Some typical values of the band-gap energy are 4.0 eV for As₂O₃, 2.65 eV for Zn0.51Ga0.49N0.49O0.51, 1.97 eV for Cu₂WO₄, 7.2 eV for ScPO₄, 3.65 eV for ZrTiO₄, 6.6 eV for BaSi₂O₂N₂, 2.0 eV for Te₂V₂O₉, 4.0 eV for Y₃Si₅N₉O, 4.0 eV for Ta₂O₅ and 3.3 eV for Sb₅O₇I.